Cs2SnP2Se6 is characterized by a band gap of 2.06 eV. Nb2P5 is a metal (Eg = 0 eV). Li6PS5Cl's band gap is 3.88 eV. Eg(MgTi2(PO5)2) = 3.37 eV.